Co2MnGe is a metal (Eg = 0 eV).

The valence and conduction bands of Mn2O3 are separated by 0.45 eV.

Li2MnO3 has a 2.17 eV band gap.

Consider MnSe, which has a band gap of 2.5 eV.

Mg0.375Mn0.625GeN2 is known to have a band gap of 2.7 eV.

Take the band gap of MnGeN2 to be 2.5 eV.

The accepted value for the band gap of MnZnTe2 is 2.0 eV.

Ba2MnO2Ag1.86Se2 exhibits a band gap of 1.18 eV.

Mn0.47Zn0.53SiN2 is a wide-gap material whose band gap is 3.8 eV.

MnB2 has a band gap of 0 eV. It is a metal.